Energy gap
- ZrBe13: 0 eV
- BiSeI: 1.32 eV
- Hg4BiSe2Cl5: 2.53 eV
- Na0.5Bi2.5Nb2O9: 3.46 eV
- Ba2LaBiO6: 1.6 eV
- NaBiO3: 2.6 eV
- Ag0.65Bi0.45I2: 1.5 eV
- Bi3Te: 0 eV
- Bi2MoO6: 2.7 eV
- PbBi0.4Sb1.6Te4: 0.16 eV